[measured] Rb (Fm-3m, powder, fcc to oC52, 300 K): fcc (Rb-II) to oC52 (Rb-III): value = 13.6 GPa